Cu2SrGeS4 is a semiconductor with a band gap of around 2.8 eV. CePt4Ge12 has a band gap of 0 eV. It is a metal. It takes approximately 3.15 eV to lift an electron across the band gap of KYGeS4. For Ti0.77Ge0.23O2, the band gap is 3.03 eV. The accepted value for the band gap of Cs4GeP4S12 is about 3.1 eV. With a band gap of 1.06 eV, germanium diarsenide is a semiconductor.